For CaMo6S8, the gap is zero. It takes around 2.6 eV to lift an electron across the gap of SrCdGeS4. CuS2 is metallic, so its gap is 0 eV. For ErMo6S8, the gap is zero.